Table 2. Band gap of some solids
Material	$E_g$ (eV)
Li₂BaSnSe₄	2.18
CuAl0.5Ga0.5Se2	2.21
LaOCuSe	2.8
Zn0.83Cd0.17Se	2.49
Cu₂CeSe₃	0.22
Sc₂Se₃	2.13